MgZn5 is a metal, with no band gap. The band gap of zinc is 0 eV, as it is metallic.